| formula | unit cell, experimental |
|---|---|
| P2H18WC6Cl4 (P21/c, 100 K) | 11.71 Å³ per atom |
| IrF3 (R-3c) | a = 4.93 Å, c = 13.83 Å, 12.13 Å³ per atom |
| SbBrO2F6 (P2/c, 100 K) | 15.33 Å³ per atom |
| HoP5O14 (Pnma) | a = 8.72 Å, b = 12.71 Å, c = 8.926 Å, 12.37 Å³ per atom |
| LiMnVF6 (P321, 293 K) | a = 8.711 Å, c = 4.653 Å, 11.32 Å³ per atom |
| ZnAgPS4 (Pna21) | a = 12.502 Å, b = 7.599 Å, c = 6.07 Å, 20.59 Å³ per atom |
| NaCsCr2O7 (P21/c) | a = 12.98 Å, b = 11.58 Å, c = 10.1 Å |
| LiPd2Pb (Fm-3m) | a = 6.384 Å, 16.26 Å³ per atom |